LiIO3 has a 4.37 eV band gap.

AgBiI4 (E_g = 1.72 eV) is a semiconductor.

RbIO3 is a wide-gap material whose band gap is around 4.0 eV.

The conduction band of IrI3 lies 1.49 eV above its valence band.